According to lab measurements, H15C4N3Cl2 (Pnma, 100 K) has a unit cell of a = 8.66 Å, b = 8.79 Å, c = 11.94 Å, 9.5 Å³ per atom. In the laboratory, V0.9375Co0.0625 (Im-3m) shows a unit cell of a = 3.01 Å. According to lab measurements, Ca3P2O8 (R-3m) has a unit cell of a = 5.25 Å, c = 18.67 Å, 11.4 Å³ per atom. In the laboratory, ZrZnNi4 (F-43m, powder) shows a unit cell of a = 6.79 Å. In the laboratory, Zn0.8Co0.2Cr2O4 (Fd-3m, cubic spinel, 5.6 K) shows a unit cell of a = 8.32 Å. According to lab measurements, TbCoO3 (Pnma, powder, 0.25 K) has a unit cell of a = 5.39 Å, b = 7.41 Å, c = 5.2 Å. According to lab measurements, KSb (P21/c) has a unit cell of a = 7.16 Å, b = 6.92 Å, c = 13.36 Å. According to lab measurements, Ti0.99Pd0.01O2 (I41/amd) has a unit cell of a = 3.78 Å. In the laboratory, BaCeCuS3 (Pnma, orthorhombic Eu2CuS3 type, Pnma setting, 298 K) shows a unit cell of a = 10.67 Å, b = 4.12 Å, c = 13.41 Å. In the laboratory, SrLa2Al2O7 (I4/mmm) shows a unit cell of a = 3.77 Å, c = 20.2 Å. In the laboratory, CuGeO3 (Pmma, 295 K) shows a unit cell of c = 4.81 Å. In the laboratory, KCO3 (P21/c) shows a unit cell of 15.0 Å³ per atom. According to lab measurements, Sr3Pb1.046N0.81O0.06 (Pm-3m) has a unit cell of a = 5.24 Å. According to lab measurements, KInTe2 (I4/mcm) has a unit cell of a = 8.52 Å, c = 7.39 Å. In the laboratory, C4H13GaN2 (P-1, 213 K) shows a unit cell of 9.6 Å³ per atom. In the laboratory, Ho5Ni2Sb (I4/mcm) shows a unit cell of a = 7.58 Å, c = 13.29 Å, 23.9 Å³ per atom. According to lab measurements, Zr3V2Ga4 (Pnma) has a unit cell of a = 16.83 Å, b = 5.47 Å, c = 13.77 Å, 17.6 Å³ per atom. According to lab measurements, PdF3 (P321) has a unit cell of a = 5.05 Å, c = 7.08 Å, 13.0 Å³ per atom. According to lab measurements, SrMnV2Ag2O8 (C2/c) has a unit cell of 13.5 Å³ per atom. In the laboratory, Ti7.072Nb2.928 (Im-3m, 295 K) shows a unit cell of a = 3.3 Å. In the laboratory, SmPS4 (I41/acd) shows a unit cell of a = 10.79 Å, c = 19.18 Å, 23.3 Å³ per atom. In the laboratory, SmMn2Ge0.8Si1.2 (I4/mmm) shows a unit cell of a = 4 Å, c = 10.65 Å. According to lab measurements, MgAl2C2 (P-3m1, 298 K) has a unit cell of a = 3.38 Å, c = 5.82 Å, 11.5 Å³ per atom. According to lab measurements, Ti (P63/mmc) has a unit cell of a = 2.95 Å.